Sm2Ti2O7 possesses a bandgap of 3.5 eV. The valence and conduction bands of Ca2V2O7 are separated by around 2.67 eV.